Table 7. Band gap of some solids
Material	Eg (eV)
cesium metavanadate	3.1
strontium titanate (SrTiO3)	3.2
cuprous ferrite	1.5
europous oxide	1.12